Measured properties

| composition | unit cell, experimental |
|---|---|
| CrCl3 (C2/m, 293 K) | a = 5.967 Å, b = 10.332 Å, c = 6.131 Å |
| YFe1.4Mn0.6Si2 (I4/mmm) | a = 3.921 Å, c = 10.013 Å |
| Mn0.3Zn0.7Co2O4 (Fd-3m) | a = 8.105 Å |
| KMnAs (P4/nmm, powder, 14 K) | a = 4.382 Å |